Measured properties

Q: What saturation moment per atom has been measured for HoFe6Al6 (I4/mmm, 4.2 K)?
A: 0 μB.